Mn₃P is a metal, with no gap.

MnTa₃S₆ is a metallic conductor, and has no gap.

Mn₃Ge has a gap of 0 eV. It is a metal.

Manganese selenogallate is characterized by a gap of around 2.5 eV.